Experimental results

[experimental] Sc (P63/mmc): Temperature of the hcp (alpha) to bcc (beta) transition of scandium at ambient pressure, where the two phases have equal free energy (hcp is stable below it, bcc above it up to melting at 1541 °C): value = 1337 °C
[experimental] BaTiO3 (P4mm, powder): Temperature of the permittivity anomaly below which BaTiO3 is ferroelectric rhombohedral (R3m); it is reached from tetragonal P4mm through an orthorhombic phase that lies between this temperature and 20 °C: value = -83 °C
[experimental] ZnSe (F-43m): Temperature of the solid-solid transition between zinc blende and wurtzite ZnSe, seen on cooling melt-grown crystals: wurtzite is the stable phase above it and zinc blende below it (a transition temperature, not an enthalpy): value = 1425 °C
[experimental] RbP(HO2)2 (P21/m): Temperature of the order-disorder (superprotonic) transition from monoclinic P21/m to cubic on heating, with 75% of the Rb replaced by Cs (Cs0.75Rb0.25H2PO4): value = 234 °C
[experimental] KTaO3 (Pm-3m): Temperature of the rhombohedral-to-orthorhombic transition between ferroelectric phases (8 K thermal hysteresis) in KTaO3 with 49% of the Ta replaced by Nb: value = -69 °C
[experimental] BaTiO3 (Pm-3m): Ferroelectric Curie temperature (cubic paraelectric to tetragonal ferroelectric) with 30% of the Ba in BaTiO3 replaced by Sr, down from 125 °C without Sr: value = 35 °C
[experimental] ZnNi (P4/mmm): Eutectoid temperature β = NiZn + γ in the Ni-Zn system, the lowest at which the CsCl-type β phase is stable: on cooling below it, β (53.3 at.% Zn) turns into tetragonal NiZn (51.8 at.% Zn) plus a little γ phase: value = 650 °C